The valence and conduction bands of NaNbO₃ are separated by 3.4 eV. NaSnAsS₄ has a forbidden gap of 2.17 eV. The forbidden gap of NaV₂O₅ (0.9 eV) is narrower than that of Na₂BaSnS₄ (3.27 eV). Na₃Si₁₇ has a forbidden gap of 0 eV. It is a metal. The forbidden gap in NaSbO₃ amounts to 3.6 eV.